SrEr2S4 has a 3.54 eV band gap. What is the band gap of Ti5S? It has none, as it is a metal. How wide is the band gap in Ba2FeBiS5? It's approximately 1.28 eV. Nickel sulphide (NiS) is a narrow-gap material whose band gap is approximately 0.15 eV. Cu2GeS0.6Se2.4 exhibits a band gap of 1.07 eV. Re6S8Br2 is known to have a band gap of 1.7 eV.